It takes 4.7 eV to lift an electron across the band gap of BaLa2ZnO5. The valence and conduction bands of Zn4B6O13 are separated by about 5.8 eV. The band gap in zinc monoarsenide (ZnAs) amounts to 0.9 eV. Be0.6Zn0.4O (E_g = 5.01 eV) is an insulator. Ru2YZn20 is metallic, so its band gap is 0 eV. What is the band gap of Cu2ZnSn0.5Si0.5S4? It is 1.7 eV.